CrPSe3 (C2/m, powder) was studied experimentally, and its unit cell equals a = 6.125 Å, b = 10.671 Å, c = 6.695 Å. Ga4Bi2O9 (Pbam) was studied experimentally, and its unit cell equals a = 7.934 Å, b = 8.301 Å, c = 5.903 Å, 12.96 Å³ per atom. U0.55Lu0.45O2 (Fm-3m) was studied experimentally, and its unit cell equals a = 5.325 Å. C9H8BrNO (P-1, 298 K) was studied experimentally, and its unit cell equals 10.67 Å³ per atom. As measured, C10H2F4O2S (P-1, 120 K) is found to have a unit cell of 11.88 Å³ per atom. As measured, BaAu2Sb2 (P21/m) is found to have a unit cell of b = 4.783 Å. As measured, CsPd2F5 (Imma) is found to have a unit cell of a = 6.473 Å, b = 7.853 Å, c = 10.718 Å, 17.03 Å³ per atom. KNdPdO3 (C2/m, 294 K) was studied experimentally, and its unit cell equals 15.45 Å³ per atom. LiBiPd2O4 (P4/nmm) was studied experimentally, and its unit cell equals a = 6.911 Å, c = 4.356 Å, 13.00 Å³ per atom. As measured, Cs2U2Se3O16 (P-421m, 150 K) is found to have a unit cell of a = 9.856 Å, c = 8.159 Å, 17.23 Å³ per atom. NbS2Cl2 (C2/m) was studied experimentally, and its unit cell equals 21.90 Å³ per atom. As measured, CoCr2O4 (Fd-3m, powder, cubic spinel, 300 K) is found to have a unit cell of a = 8.331 Å. C5H4O (P-1, 298 K) was studied experimentally, and its unit cell equals 10.25 Å³ per atom. As measured, Y0.75Eu0.25Pd3S4 (Pm-3n, cubic NaPt3O4 type, 300 K) is found to have a unit cell of a = 6.655 Å. TlGaSe2 (I4/mcm) was studied experimentally, and its unit cell equals a = 8.053 Å, c = 6.417 Å, 26.01 Å³ per atom. MnAgO4 (P21/c) was studied experimentally, and its unit cell equals 13.95 Å³ per atom.